Bandgap
- LiLuF4: 11.0 eV
- LuNiBC: 0 eV
- Lu2SiO5: 6.6 eV
- ZnLu2S4: 3.7 eV